What is the band gap of YRh3B? It has none, as it is a metal. BPS4 has a wider band gap (3.3 eV) than Ga0.997B0.003Se (1.96 eV). The band gap of La(CoB)2 is 0 eV, as it is metallic.